[experimental] H13C6NO4 (P2/c, 220 K): unit cell = 9.14 Å³ per atom
[experimental] Rb9O2 (P21/m): unit cell = 60.22 Å³ per atom
[experimental] In2HgSe4 (I-4): unit cell = a = 5.764 Å, c = 11.8 Å, 28.00 Å³ per atom
[experimental] Sc0.88V0.12N0.86O0.13 (Fm-3m, film, along c): unit cell = a = 4.499 Å
[experimental] Ni1.2Rh0.8P (P-62m): unit cell = a = 6 Å, c = 3.46 Å
[experimental] Tm4CdNi (F-43m, powder): unit cell = a = 13.31 Å
[experimental] Mo3Pt (Pm-3n): unit cell = a = 4.987 Å, 15.50 Å³ per atom
[experimental] NiS1.32Se0.68 (Pa-3, pyrite, 298 K): unit cell = a = 5.781 Å
[experimental] C10H24BrN2NaO5 (C2, 293 K): unit cell = 8.89 Å³ per atom
[experimental] KUCrO6 (P21/c, 293 K): unit cell = 15.29 Å³ per atom
[experimental] Al0.95Fe0.05 (Fm-3m): unit cell = a = 4.03 Å
[experimental] Cs3CoCl5 (I4/mcm): unit cell = a = 9.063 Å, c = 14.45 Å, 32.97 Å³ per atom
[experimental] EuMo6S8 (R-3, 112 K): unit cell = a = 9.149 Å, c = 11.557 Å, 18.62 Å³ per atom
[experimental] Sm8CrTe13Cl (Cmc21, 153 K): unit cell = a = 4.228 Å, b = 26.575 Å, c = 23.829 Å, 29.10 Å³ per atom
[experimental] TiIr (P4/mmm): unit cell = a = 2.925 Å, c = 3.446 Å, 14.74 Å³ per atom
[experimental] Nd2V2H2Se4O17 (C2/c, 293 K): unit cell = 13.22 Å³ per atom
[experimental] C6H23N3NiO7S (P-1, 293 K): unit cell = a = 7.242 Å, b = 8.454 Å, c = 12.23 Å
[experimental] CaCuAs (P63/mmc, powder): unit cell = a = 4.188 Å
[experimental] NiCo2(PO4)2 (P21/c, 295 K): unit cell = a = 5.892 Å, b = 4.729 Å, c = 10.254 Å
[experimental] Ba5Ge3 (P4/ncc, 298 K): unit cell = a = 8.519 Å, c = 16.554 Å, 37.54 Å³ per atom
[experimental] Na3PuO4 (Fmmm, powder, 295 K): unit cell = a = 13.302 Å, b = 9.634 Å, c = 6.651 Å
[experimental] MoS2 (P-3m1, 293 K): unit cell = a = 3.19 Å, c = 5.945 Å
[experimental] Nd3S4 (I-43d): unit cell = a = 8.525 Å, 22.13 Å³ per atom
[experimental] YTiO3 (Pnma, 293 K): unit cell = a = 5.689 Å, b = 7.609 Å, c = 5.335 Å, 11.55 Å³ per atom
[experimental] HoNiSn (Pnma, powder): unit cell = a = 7.063 Å, b = 4.438 Å, c = 7.64 Å
[experimental] Ho2Mn2O7 (Fd-3m): unit cell = a = 9.906 Å
[experimental] NdP5O14 (P21/c, 170 K): unit cell = 12.79 Å³ per atom
[experimental] YbMnO3 (Pnma): unit cell = a = 5.803 Å, b = 7.282 Å, c = 5.216 Å, 11.02 Å³ per atom
[experimental] H3C4NF2 (Pbca, 120 K): unit cell = a = 5.551 Å, b = 11.017 Å, c = 13.597 Å, 10.40 Å³ per atom
[experimental] Tb3Ga5O12 (Ia-3d): unit cell = a = 12.355 Å
[experimental] In2Te5 (C2/c): unit cell = a = 16.375 Å, b = 4.33 Å, c = 40.73 Å
[experimental] K2Mo4O13 (P-1, 293 K): unit cell = 14.74 Å³ per atom